Lithium indium sulfide (LiInS2) has a 3.57 eV bandgap.

For Cu0.8Ag0.2In5S8, the bandgap is around 1.34 eV.